Laboratory data

- Ag (Fm-3m, (111) face): work function (measured) 4.56 eV
- Nb (Im-3m, (311) face): work function (measured) 4.29 eV
- Pd (Fm-3m, (110) face): work function (measured) 5.2 eV
- Al (Fm-3m, (110) face): work function (measured) 4.23 eV